{"formula": "CdSe (F-43m, film, zinc blende, photoluminescence with Varshni extrapolation, 0 K)", "source": "measured", "band gap [eV]": 1.75}
{"formula": "LaSbSe2O (P4/nmm, powder, diffuse reflectance)", "source": "measured", "band gap [eV]": 1.0}
{"formula": "TiO2 (I41/amd, film, anatase, optical transmittance)", "source": "measured", "band gap [eV]": 3.19}
{"formula": "In0.5Ga0.5N (P63mc, wurtzite, optical absorption, 295 K)", "source": "measured", "band gap [eV]": 1.75}
{"formula": "TiSe2 (P-3m1, 1T, normal state (1x1x1), ARPES, 300 K)", "source": "measured", "band gap [eV]": 0.08}
{"formula": "InBr (Cmcm, an indirect exciton gap, at 2 K, by wavelength-modulated absorption, on a single crystal)", "source": "measured", "band gap [eV]": 2.13}
{"formula": "CdS (P63mc, film, 2.5 nm, wurtzite, photoluminescence, 300 K)", "source": "measured", "band gap [eV]": 2.45}
{"formula": "NiO (R-3m, film, optical transmission)", "source": "measured", "band gap [eV]": 3.71}
{"formula": "Th3As4 (I-43d, experimental value quoted from Schoenes et al. (1983))", "source": "measured", "band gap [eV]": 0.39}
{"formula": "NiAl2O4 (Fd-3m, powder, cubic spinel (inverse), UV-vis diffuse reflectance)", "source": "measured", "band gap [eV]": 3.45}
{"formula": "MnO2 (I4/m, nanostructure, UV-vis)", "source": "measured", "band gap [eV]": 1.24}
{"formula": "SrNbO2N (I4/mcm, spectroscopic ellipsometry)", "source": "measured", "band gap [eV]": 1.81}